Some typical values of the bandgap are 0.79 eV for Ba3Sn0.87Bi2.13Se8 and 1.22 eV for Sn2SbSe2I3.